KIO₃ possesses a forbidden gap of about 4.02 eV.

(Al0.11Ga0.89)2O3 is known to have a forbidden gap of about 4.88 eV.

The conduction band of Sb₄Cl₂O₅ lies 3.4 eV above its valence band.

TiOF₂ is a semiconductor. Its forbidden gap is about 2.97 eV.

ZnRh₂O₄ and CdFe₂O₄ have forbidden gaps of 2.2 and 2.3 eV, respectively.